GdFe2BiO6 (Eg = 1.8 eV) is a semiconductor.

GdCo9Si4 is a metal (Eg = 0 eV).

Going from gadolinium titanate (Gd2Ti2O7) to Gd2SO2, the bandgap rises from 3.5 eV to 4.6 eV.